Band gap
- distrontium magnesium disilicate: 7.0 eV
- strontium pyrotantalate: 4.6 eV
- Sr2MnGe2O7: 3.5 eV
- Sr0.98Ba0.02SnO3: 3.97 eV